Band gap
- Ni(CN)₂: 2.0 eV
- B4.3C: 2.09 eV
- Ag₂CO₃: 2.5 eV
- Lu₂C₃: 0 eV
- Cr₂AlC: 0 eV
- K₂HC₃N₃O₃: 4.94 eV
- PuC: 0 eV
- Zr₃Al₃C₅: 0 eV
- CsBiC₄: 0 eV
- C₈Cs: 0 eV